| Material | $E_g$ (eV) |
|---|---|
| Tl2SnHgSe4 | 1.26 |
| Cs2SnCl4.25Br1.75 | 3.77 |
| Cu2BaSnSe4 | 1.72 |
| Cu2BaSnSe3S | 1.55 |
| Cs2SnI3.18Br2.82 | 1.52 |
| YbNiSn | 0 |
| CsSn0.66Ge0.34Br3 | 1.9 |
| dicalcium stannide | 0.9 |
| BaSn5 | 0 |
| SnMo6S6Se2 | 0 |